Rb2Ba(MoO4)2 has a 4.4 eV band gap.

AgMnO2 is characterized by a band gap of approximately 1.43 eV.